The bandgap of Lu0.5Pr0.5VO4 is around 3.21 eV. La2Mn2Se2O3 is a semiconductor with a bandgap of 1.38 eV.